Rh3La7 is a metallic conductor, and has no forbidden gap.

LaTaON2 is a semiconductor whose forbidden gap is 2.0 eV.

LaGaS2O has a forbidden gap of about 3.0 eV.

LaH3 is a semiconductor. Its forbidden gap is around 1.87 eV.

What is the forbidden gap of La3Pd4Si4? It has none, as it is a metal.

$E_g$(La3GaS5O) = 2.3 eV.